- TiO2 (I41/amd, film, 345 nm, along c, 295 K): thermal conductivity (lab-measured) 4.3 W/(m K)
- GaN (P63mc, 295 K): thermal conductivity (lab-measured) 230 W/(m K)
- YbMg2Sb2 (P-3m1, polycrystal, subtracted, 305 K): thermal conductivity (lab-measured) 3 W/(m K)
- Te (P3121, along c, 295 K): thermal conductivity (lab-measured) 3.38 W/(m K)
- KBF4 (Pnma, polycrystal, 295 K): thermal conductivity (lab-measured) 0.65 W/(m K)
- CuBiSCl2 (Cmcm, polycrystal, 97% dense, 300 K): thermal conductivity (lab-measured) 0.9 W/(m K)
- ZrCoSb (F-43m, polycrystal, 300 K): thermal conductivity (lab-measured) 21 W/(m K)
- CoP3 (Im-3, polycrystal, 97.5% dense, 295 K): thermal conductivity (lab-measured) 25.8 W/(m K)
- SrMoO4 (I41/a, in the basal plane, 295 K): thermal conductivity (lab-measured) 4.04 W/(m K)
- Si (Fd-3m, 295 K): thermal conductivity (lab-measured) 144 W/(m K)
- LiY0.75Lu0.25F4 (I41/a, 300 K): thermal conductivity (lab-measured) 4 W/(m K)
- SrSi2 (P4332, polycrystal, subtracted, 295 K): thermal conductivity (lab-measured) 5.1 W/(m K)
- Pb0.9Sn0.1Te0.7Se0.3 (Fm-3m, subtracted, 295 K): thermal conductivity (lab-measured) 0.73 W/(m K)
- Pb0.9Sn0.1Se0.9Te0.1 (Fm-3m, subtracted, 295 K): thermal conductivity (lab-measured) 0.95 W/(m K)
- EuAgSb (P63/mmc, polycrystal, subtracted, 307 K): thermal conductivity (lab-measured) 0.95 W/(m K)
- SnTe0.3Se0.7 (Pnma, subtracted, 295 K): thermal conductivity (lab-measured) 0.72 W/(m K)
- SnS (Pnma, polycrystal, subtracted, 295 K): thermal conductivity (lab-measured) 1.23 W/(m K)
- Bi4Si3O12 (I-43d, 298 K): thermal conductivity (lab-measured) 3.29 W/(m K)
- NaBF4 (Cmcm, polycrystal, 295 K): thermal conductivity (lab-measured) 1 W/(m K)
- AgBiSe2 (P-3m1, 300 K): thermal conductivity (lab-measured) 0.63 W/(m K)
- Cd0.67Zn0.33Se (P63mc, 295 K): thermal conductivity (lab-measured) 2.449 W/(m K)
- Mg0.7Zn0.3O (Fm-3m, 86% dense, 295 K): thermal conductivity (lab-measured) 4.786 W/(m K)
- Cd3As2 (I41/acd, subtracted, 350 K): thermal conductivity (lab-measured) 0.83 W/(m K)
- Ce(FeP3)4 (Im-3, polycrystal, 99% dense, 295 K): thermal conductivity (lab-measured) 14 W/(m K)
- SiBiTe3 (R-3, polycrystal, subtracted, 310 K): thermal conductivity (lab-measured) 0.85 W/(m K)
- FeS2 (Pa-3, 295 K): thermal conductivity (lab-measured) 47.8 W/(m K)
- Bi2Te2Se (R-3m, film, in the basal plane, 300 K): thermal conductivity (lab-measured) 1 W/(m K)
- LiYF4 (I41/a, in the basal plane, 300 K): thermal conductivity (lab-measured) 5.3 W/(m K)
- YbMg2Bi2 (P-3m1, polycrystal, subtracted, 299 K): thermal conductivity (lab-measured) 2.6 W/(m K)
- AlHO2 (Pmn21, polycrystal, 295 K): thermal conductivity (lab-measured) 10.9 W/(m K)
- Cu12Sb4S13 (I-43m, 295 K): thermal conductivity (lab-measured) 0.69 W/(m K)
- Mg2Ge (Fm-3m, 300 K): thermal conductivity (lab-measured) 6.6 W/(m K)